Experimental results

- NdVO4 (I41/amd, powder, 303 to 1173 K): linear thermal expansion coefficient (measured) 5.73 10⁻⁶/K
- MgSO4 (Pnma, powder, 300 K): linear thermal expansion coefficient (measured) 13.7 10⁻⁶/K
- NdPO4 (P21/c, polycrystal, 293 to 1273 K): linear thermal expansion coefficient (measured) 9.8 10⁻⁶/K
- Tc (P63/mmc, 293 K): linear thermal expansion coefficient (measured) 8.175 10⁻⁶/K
- MoSi2 (I4/mmm, polycrystal, 295 to 473 K): linear thermal expansion coefficient (measured) 7.42 10⁻⁶/K
- FeAsS (P21/c, along a, 300 to 673 K): linear thermal expansion coefficient (measured) 12 10⁻⁶/K
- Si(NiO2)2 (Pnma, along b, 298 to 1173 K): linear thermal expansion coefficient (measured) 11.1 10⁻⁶/K
- LaBe13 (Fm-3c, powder, NaZn13-type cubic, 300 K): linear thermal expansion coefficient (measured) 8.8 10⁻⁶/K
- BaRuO3 (P63/mmc, 4-layer polytype, powder, in the basal plane, 323 to 873 K): linear thermal expansion coefficient (measured) 15.7 10⁻⁶/K
- Fe0.70Mn0.30 (Fm-3m, 273 K): linear thermal expansion coefficient (measured) 10.5 10⁻⁶/K
- Nb3Sn (Pm-3n, 298 to 973 K): linear thermal expansion coefficient (measured) 9.8 10⁻⁶/K
- LiH (Fm-3m, 300 K): linear thermal expansion coefficient (measured) 36.5 10⁻⁶/K
- GaFeO3 (Pna21, powder, along a, 296 to 1368 K): linear thermal expansion coefficient (measured) 9.3 10⁻⁶/K
- Cd0.906Mg0.094 (P63/mmc, along c, 299 to 570 K): linear thermal expansion coefficient (measured) 31 10⁻⁶/K
- Na0.94Ti0.5Ni0.5O2 (R-3m, along c, 300 K): linear thermal expansion coefficient (measured) 16.1 10⁻⁶/K
- HgS (P3221, in the basal plane, 293 to 473 K): linear thermal expansion coefficient (measured) 18.1 10⁻⁶/K
- Mn0.97Mg0.02Ca0.01SiO3 (P-1, 297 to 1073 K): linear thermal expansion coefficient (measured) 10.8 10⁻⁶/K
- PbMoO4 (I41/a, along c, 303 K): linear thermal expansion coefficient (measured) 25 10⁻⁶/K
- MgAgSb (I-4c2, powder, along c, 300 to 573 K): linear thermal expansion coefficient (measured) 33 10⁻⁶/K
- CsSnBr3 (P4/mbm, powder, 276 K): linear thermal expansion coefficient (measured) 40.3 10⁻⁶/K
- Y0.778Lu0.219Yb0.003VO4 (I41/amd, along c, 300 to 777 K): linear thermal expansion coefficient (measured) 9.43 10⁻⁶/K
- Ca4.88Fe0.01Na0.08Ce0.01P3.01O12F0.09Cl0.91 (P63/m, along c, 295 to 1173 K): linear thermal expansion coefficient (measured) 19.4 10⁻⁶/K
- KBF4 (Pnma, powder, along b, 293 to 548 K): linear thermal expansion coefficient (measured) 67.2 10⁻⁶/K
- Al (Fm-3m, 293 K): linear thermal expansion coefficient (measured) 23 10⁻⁶/K
- Nb2AlC (P63/mmc, polycrystal, 303 to 1323 K): linear thermal expansion coefficient (measured) 8.1 10⁻⁶/K
- BeO (P63mc, 295 K): linear thermal expansion coefficient (measured) 5.65 10⁻⁶/K
- TiH2 (Fm-3m, powder, 303 to 673 K): linear thermal expansion coefficient (measured) 12.53 10⁻⁶/K
- UNiGa (P-62m, in the basal plane, 300 K): linear thermal expansion coefficient (measured) 14.4 10⁻⁶/K
- Co0.2Ni0.8Zr2 (I4/mcm, along c, 303 to 573 K): linear thermal expansion coefficient (measured) 11 10⁻⁶/K
- HgS (P3121, in the basal plane, 293 to 473 K): linear thermal expansion coefficient (measured) 18.1 10⁻⁶/K
- BN (P63/mmc, powder, hexagonal layered, AA' stacking, along c, 298 to 1280 K): linear thermal expansion coefficient (measured) 42.3 10⁻⁶/K
- Al2TiO5 (Cmcm, pseudobrookite, (Cmcm setting, along c, 295 to 873 K): linear thermal expansion coefficient (measured) 20.6 10⁻⁶/K